Band gap
- ZnS0.7O0.3: 3.1 eV
- ZnMoO4: 3.22 eV
- ZnTm2S4: 3.6 eV
- ZnCu1.6Ag0.4SnSe4: 0.95 eV